Laboratory data

By experiment, one obtains for Ba2CdTeO6 (Fm-3m, powder) a highest zone-centre phonon of 745 cm⁻¹.
Measurements on Na5Y(WO4)4 (I41/a, powder) yield a highest zone-centre phonon of 935 cm⁻¹.
By experiment, one obtains for FeGa3 (P42/mnm, tetragonal, 100 K) a highest zone-centre phonon of 331.8 cm⁻¹.
By experiment, one obtains for Se (P3221) a highest zone-centre phonon of 237 cm⁻¹.